Take the band gap of ScCuCa0.03O2 to be 3.9 eV.

Sc has no band gap: it is a metal.